The bandgap of GaV is 0 eV, as it is metallic. Vanadium nitride (VN) is metallic, so its bandgap is 0 eV. UNi2Ge2 is a metal, with no bandgap. With a bandgap of around 2.6 eV, Hg3Te2UCl6 is a semiconductor. Uranium metal is a metallic conductor, and has no bandgap. For URhGa, the bandgap is zero.